Cd2NF's band gap is 2.48 eV.

How wide is the band gap in CdSb? It's approximately 0.45 eV.

CdHgC4(SN)4 possesses a band gap of around 3.27 eV.

The band gap in CdTl2Se4 amounts to about 0.84 eV.

Cu2CdSiS4 and Cd(LuS2)2 have band gaps of 2.45 and 2.5 eV, respectively.